{"formula": "KSnF3 (P-1, 293 K)", "source": "measured", "unit cell": "19.00 Å³ per atom"}
{"formula": "Ta4GaSe8 (F-43m)", "source": "measured", "unit cell": "a = 10.37 Å"}
{"formula": "Ag2H12C3S3Br2N6 (P2/c, 100 K)", "source": "measured", "unit cell": "12.72 Å³ per atom"}
{"formula": "Th3Sn13Rh4 (Pm-3n)", "source": "measured", "unit cell": "a = 9.692 Å, 22.76 Å³ per atom"}
{"formula": "SnO2 (P42/mnm)", "source": "measured", "unit cell": "a = 4.737 Å, c = 3.186 Å, 11.92 Å³ per atom"}
{"formula": "BaCuSF (P4/nmm)", "source": "measured", "unit cell": "a = 4.123 Å, c = 9.033 Å"}
{"formula": "H8C5S2N6O (P-1, 293 K)", "source": "measured", "unit cell": "11.32 Å³ per atom"}
{"formula": "KFe1.916Co0.084As2 (I4/mmm)", "source": "measured", "unit cell": "c = 13.864 Å"}
{"formula": "LaAl0.61Ge0.39 (Cmcm)", "source": "measured", "unit cell": "a = 4.549 Å, b = 11.688 Å, c = 4.204 Å"}
{"formula": "RbDy2CuS4 (Cmcm, 293 K)", "source": "measured", "unit cell": "a = 3.979 Å"}
{"formula": "Bi4Te3 (R-3m, powder)", "source": "measured", "unit cell": "c = 41.922 Å"}
{"formula": "Sr2Cu2O5 (Pbam, powder)", "source": "measured", "unit cell": "a = 5.424 Å, b = 10.837 Å, c = 3.731 Å"}